Measured properties

According to lab measurements, BaCoF4 (Cmc21, along c, by ferroelectric switching, on a single crystal) has an electric polarisation of 8 μC/cm².
According to lab measurements, Nd2Ti2O7 (P21, along b, at room temperature) has an electric polarisation of 9 μC/cm².
According to lab measurements, HoMnO3 (P63cm, roughly, along c) has an electric polarisation of 5.6 μC/cm².
In the laboratory, SbSI (Pna21, along c, only 22 K below the Curie point, at 273 K) shows an electric polarisation of 25 μC/cm².